For Ca0.999Eu0.001MgSi2O6, Eg = 7.9 eV.

Eg(CaFe₂O₄) = 1.9 eV.

CaCe₂S₄ is a semiconductor. Its bandgap is approximately 2.15 eV.

Sc₃NiC₄ is a metal, with no bandgap.